Laboratory data

As measured, ThV2H4O9 (P-1, 296 K) is found to have a unit cell of 11.82 Å³ per atom.
As measured, C26H28N4O2 (P21/c, 243 K) is found to have a unit cell of a = 6.186 Å.
As measured, GdCo3Ni2 (P6/mmm) is found to have a unit cell of a = 4.949 Å, c = 3.98 Å.
La13V7Se16O15 (Cmc21) was studied experimentally, and its unit cell equals a = 3.938 Å, b = 54.009 Å, c = 18.349 Å.
As measured, Ca1.99Mg0.01SiO4 (P21/c) is found to have a unit cell of a = 5.508 Å, b = 6.755 Å.
H16PbC6N2Cl4 (P212121, 100 K) was studied experimentally, and its unit cell equals a = 7.747 Å, b = 13.591 Å, c = 16.911 Å, 15.35 Å³ per atom.
CsPbI2Br (P21/m, 295 K) was studied experimentally, and its unit cell equals 48.16 Å³ per atom.
As measured, Co3PdN (Pm-3m, film) is found to have a unit cell of a = 3.806 Å.
DyAl2Si2 (P-3m1, powder) was studied experimentally, and its unit cell equals a = 4.185 Å, c = 6.569 Å.
Ca2Ni3Ge2 (Pmma) was studied experimentally, and its unit cell equals a = 9.097 Å, b = 4.014 Å, c = 7.019 Å.
As measured, FePH4NO4F (Pna21) is found to have a unit cell of a = 12.993 Å, b = 6.468 Å, c = 10.64 Å, 9.31 Å³ per atom.
NiAs2 (Pbca) was studied experimentally, and its unit cell equals a = 5.753 Å, b = 5.799 Å, c = 11.407 Å, 15.86 Å³ per atom.
KNaSiF6 (Pnma) was studied experimentally, and its unit cell equals a = 9.325 Å, b = 5.499 Å, c = 9.789 Å, 13.94 Å³ per atom.
As measured, K3IrC6N6 (Pbcn, 296 K) is found to have a unit cell of a = 10.532 Å, b = 8.451 Å, c = 13.595 Å, 18.91 Å³ per atom.
InCuSe2 (I-42d, 293 K) was studied experimentally, and its unit cell equals a = 5.784 Å, c = 11.621 Å, 24.30 Å³ per atom.
Ba0.92Fe4Sb12.04 (Im-3) was studied experimentally, and its unit cell equals a = 9.201 Å.
Li2IrO3 (C2/m, 295 K) was studied experimentally, and its unit cell equals a = 5.175 Å, b = 8.936 Å, c = 5.119 Å.
As measured, Ba3AlAs3 (Cmce, 200 K) is found to have a unit cell of b = 6.864 Å.
La2Zr2O7 (Fd-3m) was studied experimentally, and its unit cell equals a = 10.786 Å, 14.26 Å³ per atom.
B2Mo (P6/mmm) was studied experimentally, and its unit cell equals a = 3.039 Å, c = 3.055 Å, 8.14 Å³ per atom.
KMnAg3C6N6 (P312, 293 K) was studied experimentally, and its unit cell equals a = 6.922 Å, c = 8.146 Å, 19.88 Å³ per atom.
Li17Ag3Sn6 (P31m, 223 K) was studied experimentally, and its unit cell equals a = 8.063 Å, c = 8.51 Å, 18.43 Å³ per atom.
As measured, Rb2NaMnO4 (P21/m) is found to have a unit cell of a = 5.908 Å, b = 5.982 Å, c = 7.95 Å.
C7H5BrO3 (P-1, 120 K) was studied experimentally, and its unit cell equals a = 4.851 Å, b = 11.694 Å, c = 14.434 Å.